For calcium sulfide, $E_g$ = 4.4 eV. Ca2Cu6P5 is a metallic conductor, and has no bandgap. The valence and conduction bands of Ca5Al2Sb6 are separated by approximately 0.5 eV. For Ca2SnS4, $E_g$ = 2.32 eV. Sr2CaWO6 is characterized by a bandgap of 3.6 eV. Consider calcium boride (CaB6), which has a bandgap of about 1.0 eV. The bandgap in CaCd2P2 amounts to approximately 1.58 eV. For Ca3GeO, $E_g$ = 0.8 eV. Ca2InN is a metal, with no bandgap. $E_g$(Ca3Mn2O7) = 1.29 eV.